Table 6. Energy gap of some solids
Material	Eg (eV)
Na2Ga2SiS6	3.93
Ga2GeSnSe6	1.98
Al0.25Ga0.25In0.5P	2.25
Ge0.969Ga0.026Mo0.005O2	4.6